Reported measurements

BaAu2F8 (I-4) by measurement -> unit cell a = 9.788 Å, c = 7.6 Å, 16.55 Å³ per atom
Gd3Ag4Ge4 (Immm, orthorhombic) by measurement -> unit cell a = 4.34 Å, b = 7.07 Å, c = 14.49 Å
HoB2 (P6/mmm) by measurement -> unit cell a = 3.281 Å, c = 3.813 Å, 11.85 Å³ per atom
SmCoPO (P4/nmm, powder, 295 K) by measurement -> unit cell a = 3.879 Å, c = 8.076 Å
RbAgO (I4/mmm) by measurement -> unit cell a = 10.025 Å, c = 5.67 Å
Mg2SiO4 (Pnma, 295 K) by measurement -> unit cell a = 10.213 Å, b = 5.985 Å, c = 4.752 Å, 10.37 Å³ per atom
Na3In2Ag (Fd-3m) by measurement -> unit cell a = 13.714 Å
ScRuGa (P63/mmc) by measurement -> unit cell c = 8.411 Å
C5H10O3N2 (P212121, 12 K) by measurement -> unit cell a = 7.458 Å, b = 9.489 Å, c = 9.73 Å, 8.61 Å³ per atom
Rb3H(SeO4)2 (C2/c, powder, 295 K) by measurement -> unit cell a = 15.446 Å, b = 6.098 Å, c = 10.49 Å
BiRh (P63/mmc, powder, 295 K) by measurement -> unit cell a = 4.092 Å, c = 5.667 Å
W0.954Nb0.046 (Im-3m) by measurement -> unit cell a = 3.165 Å
Cs2Pt (P63/mmc, 293 K) by measurement -> unit cell a = 5.676 Å, c = 9.471 Å
Zr0.701Ti0.299 (P63/mmc) by measurement -> unit cell a = 3.154 Å, c = 5.019 Å
Fe2P (P-62m, powder) by measurement -> unit cell a = 5.868 Å, c = 3.457 Å
BaLiF3 (Pm-3m) by measurement -> unit cell a = 3.995 Å
K3AuO (Pm-3m) by measurement -> unit cell a = 5.24 Å
Ba3Al2P6H6O18 (R-3, 293 K) by measurement -> unit cell a = 15.623 Å, c = 12.468 Å, 12.55 Å³ per atom
CuBrLaNb2O7 (Cmmm, powder, alpha, orthorhombic, 20 K) by measurement -> unit cell a = 7.786 Å, b = 7.798 Å, c = 11.694 Å
BaBiIO2 (Cmcm) by measurement -> unit cell a = 6.049 Å, b = 14.022 Å, c = 5.821 Å, 24.69 Å³ per atom
Ag2Pt (Fm-3m) by measurement -> unit cell a = 4.024 Å
Sr2Li3C6N6O6F (P63/m, 293 K) by measurement -> unit cell a = 6.884 Å, c = 12.066 Å, 10.32 Å³ per atom
Al3Ni (Pnma) by measurement -> unit cell b = 7.352 Å, c = 4.801 Å
Na8Cu5O10 (Cm, powder, monoclinic, commensurate charge-ordered chains, 300 K) by measurement -> unit cell a = 8.235 Å, b = 13.929 Å, c = 5.713 Å
AlWO4 (C2/m) by measurement -> unit cell a = 9.069 Å, b = 5.705 Å, c = 4.541 Å
Ni0.85Mn0.15 (Fm-3m) by measurement -> unit cell a = 3.572 Å
ThSe (Fm-3m) by measurement -> unit cell a = 5.89 Å
LuFeO3 (Pnma) by measurement -> unit cell a = 5.547 Å, b = 7.565 Å, c = 5.213 Å, 10.94 Å³ per atom
Ba3Fe2TeO9 (P63/mmc, 6-layer polytype, 295 K) by measurement -> unit cell a = 5.767 Å, c = 14.2 Å
ScAu (Pm-3m) by measurement -> unit cell a = 3.369 Å
Co2CrGa (Fm-3m, polycrystal, 295 K) by measurement -> unit cell a = 5.765 Å
NiSbSe (P213) by measurement -> unit cell a = 6.09 Å